For Sc6FeTe2, the band gap is zero.

Cesium tellurium bromide (Cs2TeBr6) is a semiconductor. Its band gap is approximately 2.2 eV.